formula & method & value [Ge fraction x in FeSi1-xGex] \\
\hline
FeSi (P213): Critical Ge fraction x on the Si site (about 0.25) above which FeSi1-xGex loses its gap, changing by a first-order transition from a nonmagnetic semiconductor to a ferromagnetic metal & experiment & 0.25 \\